Some typical values of the bandgap are 0 eV for ZrV₂, 0 eV for V₃B₂, 3.87 eV for lithium orthovanadate, 2.9 eV for Mg₂YVO₆, 0 eV for V₃Sb₂, 2.96 eV for Sr₂V₂Se₃O₁₃, 0.12 eV for hexavanadium tridecaoxide, 0 eV for V₃Ge₂, 0.7 eV for vanadium triiodide (VI₃) and 3.1 eV for rubidium metavanadate (RbVO₃).